Mn3Ge is a metal (E_g = 0 eV). It takes approximately 1.28 eV to lift an electron across the band gap of Tl2HgGeSe4. The band gap of Ag0.5Ga0.5Ge0.5Se2 is about 1.86 eV. The band gap of YFe2Ge2 is 0 eV, as it is metallic.